Table 1. Gap of some solids
Material	E_g (eV)
K2CdSnS4	2.2
EuCdGeS4	2.5
Ba2CdTeO6	3.3
cadmium phosphorus triselenide	2.28
Zn0.11Cd0.89Se	1.82
cadmium monoxide (CdO)	0.84
BaCd2P2	1.46
Cd2Re2O7	0
CsCdAuS2	3.06
CdS (wurtzite)	2.42